Cs3Bi2I6Cl3 (E_g = 2.07 eV) is a semiconductor.

With a band gap of 2.8 eV, CsSnCl3 is a semiconductor.

The band gap in Cs2WO1.3Cl4.7 amounts to about 1.35 eV.

NbS2Cl2 is a semiconductor with a band gap of 1.89 eV.